{"formula": "Tb2BiO2 (I4/mmm, powder)", "source": "experimental", "unit cell": "a = 3.9 Å, c = 13.326 Å"}
{"formula": "BaPdSi3 (I4mm, powder)", "source": "experimental", "unit cell": "c = 10.186 Å"}